| Material | Energy gap (eV) |
|---|---|
| Tl₄PbSe₃ | 0.34 |
| KPb₂Br₅ | 4.12 |